Cu0.2Ag0.8InTe2
Forbidden gap: 0.93 eV

lanthanum copper oxytelluride (LaCuOTe)
Forbidden gap: 2.31 eV

NaSbTe2
Forbidden gap: 0.47 eV

Bi2Te1.6S1.4
Forbidden gap: 0.2 eV